BaHg
Band gap: 0 eV

CaHg
Band gap: 0 eV

Hg₃Te₂I₂
Band gap: 1.93 eV

Cd0.2995Hg0.7005Te
Band gap: 0.23 eV

AgHgPS₄
Band gap: 2.63 eV

HgMg
Band gap: 0 eV

holmium vanadate
Band gap: 3.79 eV

holmium chromite
Band gap: 3.29 eV

HoNi0.92Sb
Band gap: 0.15 eV

HoMo₆S₈
Band gap: 0 eV